$E_g$(Pb2Nb2Se4O15) = 3.15 eV. How wide is the band gap in BaSnO3? It's about 3.1 eV. The accepted value for the band gap of Mn4Ta2O9 is 3.5 eV. The valence and conduction bands of Pb2V3Se5O18 are separated by around 3.14 eV.